formula, source, value [% of Ta replaced by Nb (nominal)]
"Ta2Se8I (I422): Nominal Nb content in (Ta1-xNbxSe4)2I at which the charge-density-wave satellite reflections broaden strongly, marking the onset of only short-range charge-density-wave correlation", experimental, 1.2
"Ta2Se8I (I422): Nominal Nb content in (Ta1-xNbxSe4)2I above which the charge-density-wave modulation wave vector changes, the satellite reflections shifting towards the Brillouin-zone centre", experimental, 0.8